BaF2 is an insulator whose energy gap is approximately 10.59 eV.

The energy gap of CsBa2GeS4Cl is about 3.33 eV.

The accepted value for the energy gap of BaSe is approximately 3.7 eV.

Take the energy gap of Ba2ZnS3 to be approximately 3.18 eV.